For Ca6As1.01Sb0.99N2, $E_g$ = 1.5 eV. What is the band gap of Rb4CuSb2Cl12? It is 0.9 eV. Ca(ZnSb)2 is a narrow-gap material. Its band gap is about 0.26 eV. The valence and conduction bands of PtSb2 are separated by around 0.1 eV. Another example is KSb5S8, with a band gap of around 1.82 eV. Take the band gap of In0.14Ga0.86Sb to be 0.55 eV.